Mg0.457Mn0.543SiN2
Band gap: 3.6 eV

Ca6SiGeO2
Band gap: 0.84 eV

UNi2Si2
Band gap: 0 eV

ThIrSi
Band gap: 0 eV

Cu1.96Zn0.99Ge0.28Si0.74Se4
Band gap: 1.86 eV

YSi
Band gap: 0 eV

MgSiP2
Band gap: 2.03 eV

Ba0.928Ca0.072Si2
Band gap: 1.17 eV

CeRuSiH
Band gap: 0 eV

CaAlSiN3
Band gap: 4.91 eV